How wide is the gap in PbHfO3? It's approximately 3.4 eV.

The gap of HfS1.66Se0.34 is about 1.73 eV.

With a gap of 0.88 eV, HfS1.81Te0.19 is a semiconductor.

HfRe2 has a gap of 0 eV. It is a metal.

HfS0.4Se1.6 is a semiconductor. Its gap is about 1.35 eV.

NaH3(SeO3)2 is known to have a gap of approximately 4.95 eV.